The band gap is 0.88 eV for HfS1.81Te0.19, 1.5 eV for Sm2Mn3Sb4S12, 1.3 eV for CeYbS3, 2.33 eV for Pb3.0SBr2.6I1.5, 2.43 eV for Tm2S3 and 2.84 eV for HgGa2S4.